For KAg₂PS₄, the forbidden gap is 2.92 eV.

AgMo₆Se₈ is a metallic conductor, and has no forbidden gap.

It takes 1.68 eV to lift an electron across the forbidden gap of silver chromium dioxide.

CsAgTeS₃ is a semiconductor whose forbidden gap is 2.4 eV.

The valence and conduction bands of Ba2MnO2Ag1.86Se2 are separated by approximately 1.18 eV.

What is the forbidden gap of Al₂Ag₂Bi₂S₃Cl₈? It is 2.2 eV.